The accepted value for the energy gap of DyNiSb is approximately 0.13 eV. How wide is the energy gap in Ba₂FeSbS₅? It's 0.95 eV. Take the energy gap of OsSbS to be 1.2 eV. Eg(Ba₄In₈Sb₁₆) = 0.1 eV. Ca₂InSbO₆ (Eg = 4.5 eV) is a wide-gap material. PbSbO₂Br (Eg = 2.67 eV) is a semiconductor. Going from Mg3Sb1.1Bi0.9 to cesium antimony iodide, the energy gap rises from 0.24 eV to 2.04 eV. For Ba₂GdSbO₆, the energy gap is around 4.46 eV. Another example is IrSb₂, with an energy gap of 0.98 eV.